LaSeF (P4/nmm)
Forbidden gap: 2.2 eV

C16H22Br6F2N2Sn
Forbidden gap: 2.58 eV

SbF3
Forbidden gap: 4.3 eV

Zn2NF
Forbidden gap: 2.8 eV